Some typical values of the band gap are 0 eV for In, 3.45 eV for Li₂In₂GeS₆, 2.09 eV for Ga0.6In1.4Se3, 0.64 eV for In₆S₇, 0 eV for InHg and 0.26 eV for EuIr₄In₂Ge₄.